Band gap
- lithium gallium nitride (Li3GaN2): 4.15 eV
- LiAlB14: 1.82 eV
- Li2Nd2Ti3O10: 3.65 eV
- Li0.5Ag0.5GaSe2: 2.2 eV
- lithium ruthenate (Li2RuO3): 0.11 eV
- lithium indium diselenide (LiInSe2): 2.86 eV